Laboratory data

composition & method & Curie-Weiss temperature [K] \\
\hline
CeMg2Cu9 (P63/mmc, in the basal plane, from the magnetic susceptibility, on a single crystal) & experiment & -1 \\
CePd2Ge2 (I4/mmm, along c, from the high-temperature magnetic susceptibility, on a single crystal) & experiment & -5 \\
EuPd2As2 (I4/mmm, along c, from the magnetic susceptibility, on a single crystal) & experiment & -32.8 \\
GdInPt (P-62m, from the magnetic susceptibility, on a single crystal) & experiment & 61.6 \\
YMnO3 (P63cm, fitted from 300 to 400 K, by magnetic susceptibility, on a polycrystal) & experiment & -417 \\
Gd(CuSi)2 (I4/mmm, from a Curie–Weiss fit, on a polycrystal) & experiment & -16 \\
MnO3Sc (P21/c, roughly, from the magnetic susceptibility) & experiment & -100 \\
LaCrSb3 (Pbcm, roughly, a mean over directions, from the magnetic susceptibility, on a single crystal) & experiment & 141 \\
DyBiPt (F-43m, from a Curie–Weiss fit, on a single crystal) & experiment & -15.2 \\
Ho2CoGa8 (P4/mmm, along c, from the magnetic susceptibility, on a single crystal, for Ho) & experiment & -1.5 \\
InPtTm (P-62m, give or take 0.5, from the magnetic susceptibility, on a single crystal) & experiment & -2.5 \\
CaV2O4 (Pnma, from the magnetic susceptibility, on a single crystal) & experiment & -418 \\
NiV2O6 (P-1, from a Curie–Weiss fit, on a polycrystal, for Ni) & experiment & 6.8 \\
AgCrO2 (R-3m) & experiment & -160 \\
ErGeRh (Pnma, from a Curie–Weiss fit, on a polycrystal, for Er) & experiment & -9.6 \\
CrAgSe2 (R3m, from the magnetic susceptibility, on a single crystal) & experiment & 75 \\
CeZn11 (I41/amd, give or take 1, a mean over directions, fitted above 50 K, from the magnetic susceptibility, on a single crystal) & experiment & -5.6 \\
NdCo2Ge2 (I4/mmm, give or take 2.9, a mean over directions, from a Curie–Weiss fit, on a single crystal, for Nd) & experiment & -19 \\
CeIrSi3 (I4mm) & experiment & -142 \\
Na4IrO4 (I4/m, fitted between 100 and 400 K, from the magnetic susceptibility, on a powder) & experiment & -74 \\
MnC2(SN)2 (C2/m, from the magnetic susceptibility, on a powder) & experiment & -115 \\
EuCo2P2 (I4/mmm, along c, by magnetic susceptibility, on a single crystal, for Eu) & experiment & 18.2 \\
DyNiSb (F-43m, from the magnetic susceptibility, on a single crystal, for Dy) & experiment & -10.2 \\
PbCrBO4 (Pnma) & experiment & -45 \\